The bandgap in K0.8Ti1.73Li0.27O4 amounts to about 3.79 eV. Cu3LiSn2O6 has a 2.2 eV bandgap. What is the bandgap of Li2SnTeO6? It is 4.0 eV. How wide is the bandgap in Li2PdO3? It's 2.29 eV. Take the bandgap of LiZnAs to be approximately 1.51 eV. With a bandgap of about 4.11 eV, LiGaSiS4 is a wide-gap material.